With a band gap of 1.6 eV, KBiFe2O5 is a semiconductor.

For Na2FeH4C5(N2O)3, the band gap is around 2.45 eV.